Values from experiment

Experiment gives SrPH10S3O5 (P-1, 223 K) a unit cell of 11.92 Å³ per atom.
Experiment gives Rb2CrCl4 (I4/mmm) a unit cell of a = 5.142 Å, c = 15.769 Å, 29.78 Å³ per atom.
Experiments find that Ti2O3 (R-3c) has a unit cell of a = 5.149 Å, c = 13.642 Å, 10.44 Å³ per atom.
Experiments find that K7SrGd2B15O30 (R32, 296 K) has a unit cell of a = 13.148 Å, c = 15.417 Å, 13.99 Å³ per atom.
Experiments find that BaSm2ZnO5 (Pnma) has a unit cell of a = 12.575 Å, b = 5.804 Å, c = 7.198 Å, 14.59 Å³ per atom.
Experiment gives LaSiO3F (P-62c) a unit cell of a = 7.083 Å, c = 10.895 Å, 13.15 Å³ per atom.
Experiment gives BaMg4Si3 (P4/mmm) a unit cell of a = 4.612 Å.
Experiments find that KTeOF3 (P21) has a unit cell of 20.70 Å³ per atom.
Experiments find that C4H4N6O5 (P21/c) has a unit cell of a = 5.716 Å.
Experiments find that Ni0.8Cu0.2Co2S4 (Fd-3m, nanostructure) has a unit cell of a = 9.404 Å.
Experiment gives UMoC2 (Pnma, orthorhombic UMoC2 type, Pnma setting) a unit cell of a = 5.623 Å, b = 3.248 Å, c = 10.993 Å.
Experiment gives V2CdP2O10 (Fdd2) a unit cell of a = 11.571 Å, b = 15.88 Å, c = 7.138 Å, 10.93 Å³ per atom.
Experiment gives SbAsO4 (P21/m) a unit cell of a = 4.794 Å, b = 6.925 Å, c = 5.307 Å.
Experiment gives PtAl (P213, powder, cubic chiral B20 (FeSi type), 300 K) a unit cell of a = 4.864 Å.
Experiments find that Ba2CuGe2O7 (P-421m, tetragonal, non-centrosymmetric) has a unit cell of a = 8.466 Å, c = 5.445 Å.
Experiments find that Ga3Co (P42/mnm, powder) has a unit cell of a = 6.242 Å, c = 6.441 Å.